The band gap of GaCuO₂ (Pna21) is around 1.47 eV.

Zn0.51Mn0.49Ga2Se4 has a wider band gap (2.38 eV) than BaGa₂Sb₂ (0.35 eV).

Al0.4Ga0.6Sb is characterized by a band gap of approximately 1.16 eV.